SrPtGe3 is a metallic conductor, and has no band gap. For GeSe2, $E_g$ = 2.5 eV. The band gap of LiGaGe2Se6 is 2.64 eV. Sr1.3Pb0.7GeSe4 is a semiconductor whose band gap is 1.65 eV. The accepted value for the band gap of Ca2Ge7O16 is approximately 5.5 eV. The band gap of Cu6GeWSe8 (1.59 eV) is narrower than that of Cu2EuGeSe4 (1.74 eV). With a band gap of about 0.15 eV, RuGe is a narrow-gap material. Ge0.969Ga0.026Mo0.005O2 is a wide-gap material. Its band gap is around 4.6 eV. What is the band gap of ScPdGe? It has none, as it is a metal.